Q: What unit cell has been measured for C7H5ClO2 (P-1, 150 K)?
A: 11.0 Å³ per atom.

Q: What unit cell has been measured for P4S3I2 (P-1)?
A: 29.2 Å³ per atom.

Task: give the experimental result for BaBe2B2O6 (Fddd).
Answer: unit cell a = 6.29 Å, b = 11.72 Å, c = 13 Å, 10.9 Å³ per atom

Task: give the experimental result for Lu(Fe2Ge)2 (Pnnm, polycrystal, 1.5 K).
Answer: unit cell b = 7.29 Å

Task: give the experimental result for OsTe2 (Pa-3).
Answer: unit cell a = 6.4 Å

Q: What unit cell has been measured for AgC4O4NH8S2 (P21/c, 296 K)?
A: 10.7 Å³ per atom.

Task: give the experimental result for NiAs2 (Pa-3).
Answer: unit cell a = 5.77 Å, 16.0 Å³ per atom

Q: What unit cell has been measured for Li3PrBi2 (P-3m1, 200 K)?
A: a = 4.67 Å, c = 7.43 Å, 23.4 Å³ per atom.

Task: give the experimental result for MoP (P-6m2).
Answer: unit cell a = 3.22 Å, c = 3.19 Å, 14.4 Å³ per atom

Task: give the experimental result for FeF2 (P42/mnm).
Answer: unit cell c = 3.31 Å

Task: give the experimental result for H6C5N2O2 (Pbca, 173 K).
Answer: unit cell a = 6.4 Å, b = 12.25 Å, c = 13.66 Å, 8.9 Å³ per atom

Q: What unit cell has been measured for ZrMn6Ge6 (P6/mmm, powder, 300 K)?
A: a = 5.14 Å, c = 8.1 Å.